Bandgap
- molybdenum(IV) selenide (MoSe₂): 1.1 eV
- Bi₂TeSe₂: 0.25 eV
- gold monoselenide: 0.6 eV
- Ba₂CoO₂Ag₂Se₂: 1.49 eV
- niobium disilicide: 0 eV
- beryllium silicate (Be₂SiO₄): 8.5 eV
- Cd₄SiSe₆: 1.95 eV
- BaMg₃SiN₄: 4.0 eV
- Ba₃SiSe₅: 2.58 eV
- tristrontium magnesium disilicate (Sr₃MgSi₂O₈): 5.96 eV